| Compound | E_g (eV) |
|---|---|
| dichromium boride | 0 |
| thulium chromite | 3.29 |
| trichromium silicide | 0 |
| chromium diantimonide (CrSb2) | 0.16 |
| chromic bromide (CrBr3) | 1.48 |
| chromium vanadate (CrVO4) | 2.6 |